The band gap in thallium antimony sulfide (TlSbS2) amounts to 1.56 eV.

The band gap of Tl4Sn5S12 is 1.51 eV.

For thallium arsenic selenide, $E_g$ = 1.3 eV.

Another example is CuTlTe2, with a band gap of 0.9 eV.

Going from Tl4PbSe3 to TlBiP2S6, the band gap rises from 0.34 eV to 1.81 eV.